For calcium iridate (CaIrO3), the forbidden gap is approximately 0.34 eV. Take the forbidden gap of mercury monoxide (HgO) to be around 2.2 eV. With a forbidden gap of about 3.5 eV, CsIn0.33W1.67O6 is a wide-gap material. For Ba2WO5, $E_g$ = 3.9 eV. For K2Fe4O7, $E_g$ = 1.44 eV. For potassium hexatitanate (K2Ti6O13), the forbidden gap is about 3.5 eV. BiMn2O5 is known to have a forbidden gap of 1.2 eV. Zn0.24Ga0.76N0.76O0.24 is known to have a forbidden gap of 2.78 eV. Ba2DySbO6 has a forbidden gap of 4.52 eV. The valence and conduction bands of iron(III) vanadate (FeVO4) are separated by 2.1 eV.